TlDyP2Se6 is characterized by a bandgap of about 2.03 eV.

Consider KSbP2S6, which has a bandgap of 2.9 eV.